The bandgap of Sr2InSbO6 is 4.2 eV. La2Ni2In is a metal, with no bandgap.